Reported measurements

composition & method & unit cell \\
\hline
ZrAu3 (Pmmn, polycrystal) & experiment & a = 4.8 Å \\